The band-gap energy is 2.49 eV for K3Cu3Th2S7, 1.94 eV for Rb2Gd4Cu4S9, 2.56 eV for Cu2SiS3 and 1.63 eV for Ba(CuSe)2.